Experimental results

According to lab measurements, Al2O3 (R-3c, corundum (alpha), optical spectroscopy, 300 K) has an optical gap of 8.8 eV.
According to lab measurements, BiPO4 (P21/m, from a Tauc plot for an indirect gap, at an unstated temperature, by diffuse reflectance, on a powder) has an optical gap of 4.2 eV.
In the laboratory, Ga2O3 (R-3c, roughly, from a Tauc plot, at room temperature, by optical transmission, on a film) shows an optical gap of 5.4 eV.
In the laboratory, CuGa0.75Cr0.25O2 (R-3m, film, transmittance, 300 K) shows an optical gap of 3.3 eV.
According to lab measurements, Lu3Al5O12 (Ia-3d, host exciton peak, 8 K) has an optical gap of 7.3 eV.
In the laboratory, InSe (R3m, few layer, 4 layers, gamma, layered, photoluminescence, 300 K) shows an optical gap of 1.6 eV.
According to lab measurements, LiFeP2O7 (P21, absorption edge in optical transmission) has an optical gap of 2.6 eV.
According to lab measurements, ZnO0.996F0.004 (P63mc, film, transmittance) has an optical gap of 3.3 eV.
According to lab measurements, Sr2NiWO6 (I4/m, from a Tauc plot for direct transitions, at room temperature, by diffuse reflectance, on a powder) has an optical gap of 3.2 eV.
In the laboratory, LaPO4 (P21/c, host exciton creation energy near 10 K, 10 K) shows an optical gap of 8.0 eV.
According to lab measurements, Cs2SnI4Br2 (Fm-3m, UV-vis-NIR absorption edge) has an optical gap of 1.4 eV.
According to lab measurements, Ba2TeO (P4/nmm, for light polarised perpendicular to c, at an unstated temperature, by optical absorption, on a thin flake of a single crystal) has an optical gap of 2.9 eV.
According to lab measurements, Zn0.92Ga0.08O (P63mc, film, Tauc plot) has an optical gap of 3.5 eV.
In the laboratory, MoSe2 (P63/mmc, nanostructure, 1 layer, photoluminescence) shows an optical gap of 1.5 eV.
In the laboratory, KThCuS3 (Cmcm, at an unstated temperature, by optical spectroscopy) shows an optical gap of 3.0 eV.
In the laboratory, Ne (Fm-3m, n=1 exciton in VUV absorption) shows an optical gap of 17.4 eV.
According to lab measurements, CoCl2 (R-3m, charge-transfer absorption edge) has an optical gap of 3.4 eV.
According to lab measurements, Cu1.92O0.99N0.09 (Pn-3m, film, Tauc plot (direct allowed)) has an optical gap of 2.5 eV.
According to lab measurements, ScPO4 (I41/amd, powder, exciton peak in VUV luminescence excitation spectrum) has an optical gap of 7.5 eV.
According to lab measurements, PbBr2 (Pnma, polarized reflectance, 8 K) has an optical gap of 4.0 eV.
In the laboratory, ScCuCa0.03O2 (R-3m, UV-vis absorption spectra) shows an optical gap of 3.9 eV.
In the laboratory, AgGaO2 (R-3m, optical onset) shows an optical gap of 2.4 eV.
In the laboratory, WSe2 (P63/mmc, nanostructure, 1 layer, photoluminescence, 5 K) shows an optical gap of 1.7 eV.
In the laboratory, NaZrCuSe3 (Pnma, at an unstated temperature, by diffuse reflectance, on a powder) shows an optical gap of 1.0 eV.